| Crystal | Eg (eV) |
|---|---|
| cuprous azide | 4.17 |
| CaZn2N2 | 1.9 |
| SrMg3SiN4 | 3.9 |
| dibarium nitride (Ba2N) | 0 |